## Pt (Fm-3m): Cubic lattice constant of fcc Pt compressed to 5.99 GPa (ruby scale, helium medium) at room temperature, down from 3.92268 A at ambient pressure
Measured results
value: 3.8956 A